The bandgap of NbGe₂ is 0 eV, as it is metallic.

UMn₂Ge₂ has no bandgap: it is a metal.